Table 8. Bandgap of some solids
Material	E_g (eV)
Cs2SnCl4.25Br1.75	3.77
Cs₄MnSb₂Cl₁₂	2.98
CsSn0.66Ge0.34Br3	1.9
CsInSnS₄	2.92
cesium sodium iron chloride	2.07
CsCuS₆	2.2
cesium cadmium chloride (CsCdCl₃)	4.75
CsInSn₂Se₆	1.78
cesium antimony chloride	3.0
Cs₂HgGe₃S₈	3.27